BaTiO3 (P4mm, 430 K): Enthalpy absorbed on heating through the tetragonal (ferroelectric) to cubic (paraelectric) transition with 5% of Ba replaced by Pb; pure BaTiO3 gave 275 J/mol in the same study | experimental | value 426 J/mol
Pt (Fm-3m, polycrystal, 673 K): Partial molar Gibbs energy of mixing of Ag (RT ln a, ideal configurational term included) in the fcc Pt-rich solid solution with 1 at.% Ag at 673 K, per mole of Ag and relative to pure solid Ag (negative means a lower chemical potential than in pure Ag; the Ag activity is 0.55, far above the ideal 0.01) | experimental | value -3300 J/mol
Co (Fm-3m): Heat of solution of Cr in fcc Co in the dilute limit, per mole of Cr, at 1580-1790 K (negative = exothermic): the first coefficient C1 of the sub-regular fit H_mix = x(1-x)(C1 + C2 x) to mass-spectrometric data on fcc Co-Cr alloys, x being the Cr fraction and C2 = -26500 J/mol | experimental | value -10600 J/mol
SrO (Fm-3m): Enthalpy of mixing parameter on the Sr-rich side of rock-salt CaxSr1-xO, equal to the heat of solution per mole of CaO dilute in SrO (positive = endothermic): B in dH = x(1-x)[A x + B(1-x)], A = 27040 J/mol, the temperature-independent part of a subregular excess Gibbs energy fitted to the measured miscibility gap (not calorimetric) | experimental | value 24915 J/mol
BaTiO3 (Amm2, powder, 206 K): Enthalpy absorbed on heating through the rhombohedral to orthorhombic (Amm2) transition, at 206 K, of Pb-free BaTiO3 (the x = 0 reference for replacing Ba by Pb) | experimental | value 37 J/mol
C (P63/mmc): Standard enthalpy difference between hexagonal graphite and cubic diamond at ambient pressure, H(graphite) minus H(diamond), per mole of carbon atoms; negative means graphite lies lower, so turning graphite into diamond absorbs 2150 J/mol (uncertainty 150 J/mol) | experimental | value -2150 J/mol